The band gap of CuNbO3 (monoclinic) (2.0 eV) is narrower than that of Ag2Nb4O11 (3.1 eV).

NbO2 has a 0.88 eV band gap.

With a band gap of about 3.9 eV, Sr2YNbO6 is a wide-gap material.